Experimental results

compound & method & value [meV] \\
\hline
Ag2Te (P21/c, film, 29 nm): Activation energy of conduction (Fermi level to band edge, taken as half the band gap) in a 29 nm (001)-oriented film; unchanged from the 29-33 meV reported for bulk samples & experiment & 30 \\
InP (F-43m): Photon energy of the sub-gap internal d-d emission 4T2(F) to 4A2(F) of dilute Co2+ (d7) on the In site in InP; a crystal-field splitting, not a band gap & experiment & 474 \\
WSe2 (P63/mmc, film, 1 layer, 10 K): Indirect band gap of single-layer WSe2 grown in the distorted octahedral 1T' structure instead of the trigonal prismatic 1H structure & experiment & 129 \\
CaO (Fm-3m): Thermal activation energy for the electron trapped at substitutional hydrogen on an O site (H2- centre) in CaO to recombine with a nearby F+ centre; assigned to phonon-assisted tunnelling from an excited level this far above the centre's ground level, not to the depth below the conduction band & experiment & 75 \\
InP (F-43m, film): Approximate low-temperature band-gap narrowing (positive means a gap below the disordered GaInP alloy's) of a (001) (GaP)2/(InP)2 superlattice, n = 2; the sample also had a growth-induced lateral composition modulation (42 to 56% In, 200 Å period) that an ideal superlattice lacks & experiment & 130 \\
SiC (F-43m, 6-layer polytype, film): Optical binding (ionisation) energy of the Al acceptor in cubic 3C-SiC, i.e. its level above the valence-band maximum, at dilute doping, from N-Al donor-acceptor pair luminescence & experiment & 251 \\
HfN (Fm-3m, film, 295 K): Approximate energy of the highest optical phonon (a ScN-like LO mode) near the zone centre, wavevector in plane along [100], at room temperature in a (001) HfN/ScN superlattice of 6 nm HfN and 6 nm ScN (about 26 planes of each); the zone-centre optical phonon of a pure HfN film in the same work is at 65.4 meV & experiment & 84 \\
Zr2Co (I4/mcm, polycrystal): Energy of the low-lying optical phonon, as the main Einstein term fitted to the measured lattice heat capacity, in unsubstituted Zr2Co (x = 0 reference of Zr2Co1-xNix) & experiment & 8.74 \\
AlN (P63mc, film): Ionisation energy of the shallow Ge donor in AlN (depth below the conduction band, about 80 meV), from temperature-dependent conductivity, at about 1e19 Ge per cm3; a metastable shallow state obtained by implantation & experiment & 80 \\
CdSe (P63mc, 8 K): Rise of the free-exciton energy (band edge) of wurtzite CdSe when about 0.2% of Cd is replaced by Cr (x ≈ 0.002), doped minus undoped, at 8 K & experiment & 5.2 \\
CdTe (F-43m, film): Ionisation energy of the shallow effective-mass indium donor in CdTe (depth of its level below the conduction band minimum), at dilute doping of up to 1e18 In per cm3 & experiment & 14 \\
InAs (P63mc, nanostructure): Band gap of wurtzite InAs (0.477 eV) minus that of zinc blende InAs at low temperature; positive means the gap narrows on going from wurtzite to zinc blende & experiment & 59 \\
CdS (P63mc): Binding energy of the isolated Cl donor in CdS: depth of its ground level below the conduction-band edge (positive means below the edge), dilute limit, uncertainty 0.2 meV & experiment & 33 \\
ZnCu2SnSe4 (I-4, film): Increase in the band gap of kesterite Cu2ZnSnSe4 with Cu-Zn order (not Cu-Sn order), from 0.89 eV when disordered (quenched from 300 degC, order parameter near 0) to 0.96 eV when partly ordered (annealed stepwise down to 70 degC, order parameter about 0.8) & experiment & 70 \\
C (Fd-3m): Thermal activation energy of the electrical resistance of n-type Li-implanted diamond in the high-temperature range of the Arrhenius plot (Li lattice site not stated; the n-type conduction disappears on annealing) & experiment & 105 \\
TiO2 (P42/mnm): Thermal ionisation energy of the interstitial hydrogen shallow donor in rutile (positive = level below the conduction band edge), from carrier freeze-out in the resistivity below about 30 K & experiment & 3.9 \\
GaCuSe2 (I-42d): Activation energy of the acceptor level tentatively ascribed to the Ga vacancy, measured upward from the valence-band maximum (approximate) & experiment & 80 \\
SnTe (Fm-3m, 5 K): Energy of the transverse acoustic phonon at the zone-boundary X point (0,0,1) in rock-salt SnTe with 50% of the Sn replaced by Pb, at 5 K (the energy itself, not a shift) & experiment & 3.7 \\
SiC (P63mc, 6-layer polytype): Second thermal ionisation energy of the sulfur double donor (+/2+) in 6H-SiC, as depth below the conduction band edge; the middle of three reported levels & experiment & 615 \\
TiS3 (P21/m, nanostructure): Increase of the optical absorption-edge band gap (from 0.99 to 1.08 eV) under an estimated 0.3-0.7% uniaxial, not biaxial, tensile strain along the in-plane b (chain) axis; positive means the gap widens & experiment & 90 \\
WS2 (P63/mmc, film, 1 layer, 300 K): Blue shift of the room-temperature exciton photoluminescence peak of monolayer WS2 with about 0.6% Fe substituting for W, doped minus undoped; positive means higher energy. The authors attribute it to weaker trion emission, not to a wider gap & experiment & 13 \\
Au (Fm-3m, polycrystal): Interaction (binding) energy of two nearest-neighbour Fe atoms in Au, extrapolated to zero Fe content from 1.0 and 1.5 at.% Fe, for the distribution frozen in at about 500 K (positive = repulsive); uncertainty 2.0 meV & experiment & 6.3 \\
AlN (P63mc, film): Approximate thermal ionisation energy of Si in wurtzite AlN in its relaxed deep (DX) state, as depth below the conduction band edge; Si substitutes for Al, not for N & experiment & 250 \\
ZrN (Fm-3m, film): Height of the metal/semiconductor (Schottky) barrier that electrons cross from ZrN into ScN in an epitaxial multilayer of 4 nm ZrN and 6 nm ScN on MgO, fitted to the measured cross-plane conductivity between 300 and 475 K. It is a barrier height, not a band gap, and the interface orientation is not stated to be (110) & experiment & 280 \\